AgGaS2 (I-42d) by measurement -> unit cell a = 5.76 Å, c = 10.3 Å
YbSbPd (Pnma) by measurement -> unit cell a = 7.26 Å, b = 4.58 Å, c = 7.85 Å, 21.8 Å³ per atom
Ag3.045Pd0.955 (Fm-3m) by measurement -> unit cell a = 4.04 Å
CsYbSe2 (P63/mmc) by measurement -> unit cell a = 4.15 Å
H2C2NO (P-1, 300 K) by measurement -> unit cell 9.6 Å³ per atom
Na2BeF4 (Pnma) by measurement -> unit cell a = 6.56 Å, b = 4.89 Å, c = 10.9 Å, 12.5 Å³ per atom
AsS (P21/c, 293 K) by measurement -> unit cell 24.9 Å³ per atom
GdNi3.5Cu1.5 (P6/mmm) by measurement -> unit cell a = 4.94 Å, c = 3.99 Å
N2H8CuC4O4 (P21/c, 298 K) by measurement -> unit cell 8.4 Å³ per atom
H5C4SBrN2 (Pca21, 293 K) by measurement -> unit cell a = 14.03 Å, b = 4.64 Å, c = 10.54 Å, 13.2 Å³ per atom
KAgF3 (Pnma, 293 K) by measurement -> unit cell a = 6.27 Å, b = 8.3 Å, c = 6.18 Å, 16.1 Å³ per atom
Co0.95Cu0.05Cr2O4 (Fd-3m, nanostructure) by measurement -> unit cell a = 8.32 Å
LaB7IO15 (P21/c, 100 K) by measurement -> unit cell 14.5 Å³ per atom
HoB7Mo3 (Pnma) by measurement -> unit cell a = 11.01 Å, b = 3.1 Å, c = 12.84 Å, 10.0 Å³ per atom
SrGe8As10 (Cmce) by measurement -> unit cell a = 14.56 Å, b = 10.65 Å, c = 11.43 Å
KCN (Pmmn, powder, 5 K) by measurement -> unit cell b = 6.08 Å